Going from Sr(ZnN)2 to SrCuSF, the band gap rises from 1.6 eV to 3.1 eV. Consider Sr0.98Ba0.02SnO3, which has a band gap of 3.97 eV. The conduction band of Sr(SbO3)2 lies 5.0 eV above its valence band. The accepted value for the band gap of SrSn(PO4)2 is 3.76 eV. The band gap of Sr2Ni0.6Zn0.4TeO6 is around 3.8 eV.